composition	formation enthalpy (experimental) [kJ/mol]
CaSn3 (Pm-3m, give or take 0.044, at 298 K)	-180
Cd58Pr13 (P63/mmc, 298 K)	-2560